CuTe (Pmmn, orthorhombic Pmmn parent structure): CDW1 to CDW2 transition | lab-measured | value 6.5 GPa
PbSe (Fm-3m, powder): Phase stability: pressure at which rock-salt PbSe transforms to the intermediate orthorhombic (Pnma) phase on compression | lab-measured | value 4.8 GPa
LaCrO3 (Pnma, powder, orthorhombic to rhombohedral perovskite): orthorhombic to rhombohedral | lab-measured | value 5 GPa
TiH2 (I4/mmm): Zero-pressure bulk modulus K0 = -V dP/dV of tetragonal I4/mmm TiH2, from a third-order Birch-Murnaghan fit of cell volume against pressure up to 90 GPa (fitted with K0' = 3.3; uncertainty 7 GPa) | lab-measured | value 142 GPa
BiTeCl (P63mc, ambient-pressure layered phase, 300 K): structural transition from the ambient-pressure phase to a high-pressure phase | lab-measured | value 6 GPa
SnSe (Pnma, powder, alpha-SnSe (GeS type, Pnma) to beta'-SnSe (TlI type, Bbmm/Cmcm, No. 63), 300 K): critical pressure of continuous Pnma to Bbmm (Cmcm) transition, from power-law fit of refined Sn z coordinate | lab-measured | value 10.5 GPa
CaS (Fm-3m): Pressure at which CaS transforms on compression from the rock-salt (B1) to the CsCl (B2) structure; first order, reversible with small hysteresis | lab-measured | value 40 GPa
Zr (P6/mmm): Pressure at which P6/mmm (omega) Zr begins to transform to bcc (beta) Zr on quasi-hydrostatic compression without heating; bcc is favoured only above about this pressure | lab-measured | value 36 GPa